Table 3. Band gap of some solids
Material	$E_g$ (eV)
Sr2FeNbO6	2.06
Zr4Pd2O	0